Table 6. Band gap of some solids
Material	E_g (eV)
Ba2ThCu2S5	1.86
Ba0.42Sr0.58Si2	1.17